Mg2Ge0.8Si0.2 has a 0.71 eV band gap. MgGeO₃ has a band gap of about 5.68 eV. What is the band gap of LuFeO₃? It is 2.06 eV. The band gap of LuMo₆S₈ is 0 eV, as it is metallic. CoLu₃ has no band gap: it is a metal. The accepted value for the band gap of LuI₃ is 4.2 eV. The band gap in Cu₃LuS₃ amounts to about 1.5 eV. LuRh₅ has a band gap of 0 eV. It is a metal. How wide is the band gap in Lu0.5Dy0.5VO4? It's 3.64 eV. Lu has a band gap of 0 eV. It is a metal.